Experimental results

composition	NMR shielding span (measured) [ppm]
MoS2 (P63/mmc, by magic-angle-spinning NMR, on 160-layer particles, for Mo)	1574